[lab-measured] GaAs (F-43m): Interaction parameter Omega = (mixing enthalpy)/[x(1-x)] for In replacing Ga in solid InxGa1-xAs, relative to GaAs and InAs, per mole of formula units (positive = mixing costs energy); deduced from a model-dependent fit to measured liquidus and solidus lines, the first of four quoted fits: value = 2 kcal/mol
[lab-measured] Cu (Fm-3m, polycrystal): Activation energy for lattice diffusion of dilute As impurity atoms in Cu, 810-1075 degC, per mole of As (Arrhenius energy of the tracer diffusivity, positive; not a heat of solution): value = 42.13 kcal/mol